The band gap of Mn3Ge is 0 eV, as it is metallic. Eg(cadmium orthogermanate) = 3.15 eV. How wide is the band gap in Ba3Ge2O4Te3? It's around 2.08 eV. Eg(Y6Ge2.5S14) = 1.71 eV. The band gap of LaCoGe3 is 0 eV, as it is metallic. Yb3In3Ge2Au has no band gap: it is a metal. BaPt4Ge12 is a metal (Eg = 0 eV). The valence and conduction bands of GePb4Se5 are separated by approximately 0.35 eV. Ti2GeC has no band gap: it is a metal. Hf3Ge2 is a metal, with no band gap.